composition	value (measured) [mJ/m2]
CoCrNi (Fm-3m, FCC solid solution, 293 K): intrinsic stacking fault on {111}, undoped alloy	22
CrCoNi (Fm-3m, face-centered cubic solid solution, 300 K): stacking-fault energy, approximate	14